| Crystal | Band gap (eV) |
|---|---|
| ZnPS₃ | 3.4 |
| BaLa₂ZnO₅ | 4.7 |
| Sr₂ZnMoO₆ | 2.7 |
| zinc(II) sulfide | 3.67 |
| zinc aluminum selenide | 3.5 |
| Zn₄B₆O₁₂Se | 4.42 |
| Zn0.07Cd0.93S | 2.5 |
| ZnSc₂Se₄ | 1.35 |
| ZnSe0.5Te0.5 | 2.3 |
| zinc silicate | 5.4 |